The bandgap is 3.5 eV for SrBiClO2, 1.6 eV for Ba2LaBiO6, 0.24 eV for Bi1.5Sb0.5Te1.7Se1.3, 2.83 eV for Cs3Sb1.48Bi0.52Cl9, 0.25 eV for SiBiTe3 and 0.28 eV for AgPbBiTe3.